LaAl2Ge2 is a metallic conductor, and has no bandgap.

La is a metal (Eg = 0 eV).

Take the bandgap of AgLa3GeS7 to be 2.5 eV.

What is the bandgap of LaGe2? It has none, as it is a metal.

Consider LaTiO3, which has a bandgap of about 0.2 eV.

What is the bandgap of LaFS0.81Se0.19? It is approximately 2.53 eV.